CuSnCrS4
Band gap: 0.9 eV

chromium sesquisulfide (Cr2S3)
Band gap: 0.9 eV

dichromium boride (Cr2B)
Band gap: 0 eV

HoFe0.5Cr0.5O3
Band gap: 1.94 eV

CrFeO3
Band gap: 1.67 eV

chromium monoboride (CrB)
Band gap: 0 eV